Cadmium dichloride (E_g = 6.4 eV) is an insulator.

CePt has a gap of 0 eV. It is a metal.

CeAl2Ga2 is a metal, with no gap.

Cs2NaLu0.995Ce0.005Br6 has a wider gap (6.46 eV) than CeClO (3.05 eV).

CeCo3B2 has no gap: it is a metal.

The gap of cerium diantimonide is 0 eV, as it is metallic.

KCuCe2S6 possesses a gap of 1.8 eV.

What is the gap of CeIrSn? It has none, as it is a metal.

CeRh3 has a gap of 0 eV. It is a metal.